Band gap
- Hg4BiS2Cl5: 2.52 eV
- CuSe2Cl: 1.45 eV
- CuTeCl: 1.4 eV
- Cs2SnCl2.57Br3.43: 3.51 eV
- Cs2SnCl5.11Br0.89: 4.42 eV
- La3WO6Cl3: 3.84 eV